Another example is Mg0.27Zn0.73O, with a forbidden gap of around 3.92 eV. For Sm4Se3O4, Eg = 1.9 eV. Pr0.5Sr0.5MnO3 is known to have a forbidden gap of approximately 0.3 eV. The accepted value for the forbidden gap of Ge(SeO3)2 is approximately 5.27 eV.